The energy gap is 3.9 eV for La2TiZnO6, 1.7 eV for Ca2CuO3, 3.03 eV for Bi2ZnOB2O6, 3.6 eV for Gd2SeO2, 3.3 eV for CdLa2O2Se2 and 2.15 eV for Cu3TiO4.